Table 5. Band gap of some solids
Material	Eg (eV)
NdNiO3	0.2
ScV0.1P0.9O4	4.24
CaTaO2N	2.4
RbCdCO3F	5.35